The conduction band of Ba5Ta4O15 lies approximately 3.9 eV above its valence band. AgBiO3 exhibits a forbidden gap of 0.87 eV.